UNi2In
Bandgap: 0 eV

Na3In2P3
Bandgap: 1.27 eV